Eg(KBiS2 (alloy)) = 1.23 eV. KHgAs (Eg = 0.14 eV) is a narrow-gap material.